The band gap of LiIO3 is about 4.37 eV. It takes 3.52 eV to lift an electron across the band gap of Li2Ti6O13. For LiLuF4, the band gap is about 11.0 eV. LiBO2 has a band gap of 7.56 eV. Li2SrSnS4 is known to have a band gap of 3.1 eV. How wide is the band gap in LiBa2GaS4? It's 3.54 eV. La5Cu6.33O4S7 is characterized by a band gap of 2.0 eV. LaLuO3 has a wider band gap (5.6 eV) than La2Co2Se2O3 (1.4 eV). La3SnGa5O14 possesses a band gap of about 4.6 eV.